Values from experiment

| compound | unit cell, lab-measured |
|---|---|
| SrFe0.75Cr0.25O2.525 (Pm-3m) | a = 3.945 Å |
| CaMnSi (P4/nmm) | a = 4.178 Å, c = 7.158 Å, 20.82 Å³ per atom |
| ErSi (Cmcm) | a = 4.19 Å, b = 10.35 Å, c = 3.78 Å, 20.49 Å³ per atom |
| Yb2Zr2O7 (Fm-3m) | a = 5.16 Å |
| Sr2ScO3CuSe (P4/nmm, powder) | c = 15.708 Å |
| GdClO (P4/nmm, powder) | a = 3.937 Å, c = 6.649 Å |
| GeO2 (P3221) | a = 4.987 Å, c = 5.652 Å, 13.53 Å³ per atom |
| AlTlF4 (P4/mmm) | a = 3.61 Å, c = 6.37 Å, 13.84 Å³ per atom |
| TlCdF3 (Pm-3m) | a = 4.4 Å |
| AuC5N11H6Cl2 (P-1, 150 K) | 12.93 Å³ per atom |
| VNbTa (Im-3m) | a = 3.227 Å |
| TiO2 (I41/amd, powder) | a = 3.801 Å |
| Nb2CoO6 (Pbcn) | a = 14.148 Å, b = 5.712 Å, c = 5.045 Å, 11.32 Å³ per atom |
| LaCrO3 (Pnma) | a = 5.478 Å, b = 7.752 Å, c = 5.514 Å, 11.71 Å³ per atom |
| Ba6Al4B14O33 (P-1, 290 K) | 12.44 Å³ per atom |
| Mg2MnGa3 (Cmcm) | b = 8.696 Å |